Values from experiment

Al1.958Fe0.042SiO5 (Pnnm) was studied experimentally, and its unit cell equals a = 7.796 Å.
As measured, H12PtC4S2I4 (P21/c, 293 K) is found to have a unit cell of 16.09 Å³ per atom.